Measured properties

In the laboratory, LaFeO3 (Pnma, against α-iron, at 293 K, by Mössbauer spectroscopy, on a powder, for Fe) shows an isomer shift of 0.37 mm/s.

In the laboratory, EuTiO3 (Pm-3m, give or take 0.05, against EuF₃, between 90 and 325 K, by Mössbauer spectroscopy, on a powder, for Eu) shows an isomer shift of -12.45 mm/s.

According to lab measurements, Ni3Sn (P63/mmc, against SnO₂, for Sn) has an isomer shift of 1.5 mm/s.

According to lab measurements, Sb (R-3m, give or take 0.1, against InSb at liquid-nitrogen temperature, by Mössbauer spectroscopy, for Sb) has an isomer shift of -3.02 mm/s.

According to lab measurements, Sb2Te3 (R-3m, give or take 0.2, against InSb at liquid-nitrogen temperature, by Mössbauer spectroscopy, for Sb) has an isomer shift of -6.7 mm/s.

According to lab measurements, AlVFe2 (Fm-3m, against α-iron, at room temperature, by Mössbauer spectroscopy, on a polycrystal, for Fe) has an isomer shift of 0.058 mm/s.

In the laboratory, FeAgO2 (R-3m, against α-iron at room temperature, at 300 K, by Mössbauer spectroscopy, on a powder, for Fe) shows an isomer shift of 0.37 mm/s.

In the laboratory, Cs2SnBr6 (Fm-3m, against SnO₂, at room temperature, by Mössbauer spectroscopy, on a powder, for Sn) shows an isomer shift of 0.83 mm/s.